How wide is the band gap in bismuth tantalate? It's around 2.7 eV.

Hg(CNO)2 is a wide-gap material. Its band gap is 4.4 eV.

BaV2SeO8 (Eg = 2.13 eV) is a semiconductor.

Manganese(II) metavanadate is a semiconductor whose band gap is around 1.31 eV.

The conduction band of calcium pyrovanadate (Ca2V2O7) lies 2.67 eV above its valence band.

What is the band gap of sodium bromate (NaBrO3)? It is approximately 4.85 eV.